lithium gallium telluride
Band gap: 2.31 eV

(K3I)SmB12(GaS4)3
Band gap: 2.35 eV

gadolinium gallium garnet (Gd3Ga5O12)
Band gap: 5.7 eV

SrGa2Te4
Band gap: 0.93 eV

ZrNi2Ga
Band gap: 0 eV

CuIn0.88Ga0.12Se2
Band gap: 1.02 eV